Values from experiment

Experiments find that Mg2Si (Fm-3m, extrapolated to 0 K, 0 K) has a band gap of 0.77 eV.

Experiments find that PbSe (Fm-3m, film, 8.4 nm, (001) face, rock salt, ARPES, 130 K) has a band gap of 0.2 eV.

Experiment gives Al0.342Ga0.658As (F-43m, zinc blende, photoluminescence, 293 K) a band gap of 1.85 eV.

Experiment gives CdTe (F-43m, film, cubic (zincblende), UV-vis transmission) a band gap of 1.57 eV.

Experiment gives Rb2InP2S7 (P21/c, powder, alpha, monoclinic P2_1/n, UV-vis diffuse reflectance, 300 K) a band gap of 3.23 eV.

Experiment gives Bi4O5Br2 (P21, powder, monoclinic, UV-Vis diffuse reflectance) a band gap of 2.27 eV.

Experiment gives PbSbO2I (I4/mmm, UV/Vis diffuse reflectance) a band gap of 2.48 eV.

Experiments find that Cu2CdGeS3.2Se0.8 (Pmn21, quantum-efficiency edge, 295 K) has a band gap of 1.88 eV.

Experiments find that SrTiO3 (Pm-3m, powder, UV-visible absorption onset) has a band gap of 3.14 eV.

Experiments find that Mg0.1418Ga1.8582O3 (C2/m, beta (monoclinic), UV-vis absorption, 300 K) has a band gap of 5.06 eV.

Experiment gives Ag2CrO4 (Pnma, powder, orthorhombic, UV-vis diffuse reflectance) a band gap of 1.76 eV.

Experiments find that LiNiO2 (R-3m, powder) has a band gap of 0.4 eV.

Experiment gives ZnAl2Se4 (I-4, optical energy gap, 13 K) a band gap of 3.52 eV.

Experiment gives NaSb3F10 (P63) a band gap of 5.0 eV.

Experiment gives Cu1.60Zn1.25Sn0.98Se4 (I-4, film, photoluminescence excitation, 4.2 K) a band gap of 1.03 eV.

Experiments find that Sb2S0.12Se2.88 (Pnma, optical transmission) has a band gap of 1.11 eV.